BaFe1.79Se3 is a narrow-gap material whose bandgap is 0.3 eV. The valence and conduction bands of RbSc(SeO₃)₂ are separated by 4.9 eV. How wide is the bandgap in ScNbO₄? It's around 4.8 eV. Another example is Ba3Sc0.5In1.5O5Cu2S2, with a bandgap of around 2.09 eV.